Laboratory data

formula & method & value [1e-2 1/GPa] \\
\hline
BN (P63/mmc, powder): Slope d(c/c0)/dP of the relative interlayer lattice constant of hexagonal BN under pressure, the linear term of a quadratic fit to diffraction data over 0-12 GPa; negative means contraction & experiment & -2.126 \\